Take the forbidden gap of ZnP2 (P41212) to be approximately 2.21 eV. YOs4P12 has a forbidden gap of 0 eV. It is a metal. ThPS is a metallic conductor, and has no forbidden gap. CdAg2(PS3)2 has a forbidden gap of 2.49 eV. ScV0.4P0.6O4 has a forbidden gap of about 3.61 eV. Aluminium orthophosphate (AlPO4) is an insulator. Its forbidden gap is 8.1 eV. Cd3As1.32P0.68 is characterized by a forbidden gap of about 0.23 eV. Another example is lithium iron(III) pyrophosphate, with a forbidden gap of about 2.58 eV. Aluminium phosphide (AlP) (Eg = 2.45 eV) is a semiconductor. Sn3PO5F's forbidden gap is around 3.62 eV.